Band-gap energy
- LaFS0.81Se0.19: 2.53 eV
- InSbSe3: 1.1 eV
- CuInGeSe4: 1.26 eV
- palladium diselenide (PdSe2): 0.4 eV
- RbNi2Se2: 0 eV
- copper(I) selenide: 1.2 eV
- ThAsSe: 0 eV
- K3Rb3Zn4Sn3Se13: 2.6 eV
- iron diselenide (FeSe2): 0.9 eV
- KHfCuSe3: 1.3 eV